Reported measurements

Q: What Eu2+ absorption energy has been measured for NaBr (Fm-3m)?
A: 3.02 eV.

Task: give the experimental result for KBr (Fm-3m).
Answer: Eu2+ absorption energy 3.14 eV

Q: What Eu2+ absorption energy has been measured for Li2CaSiO4 (I-42m)?
A: 2.73 eV.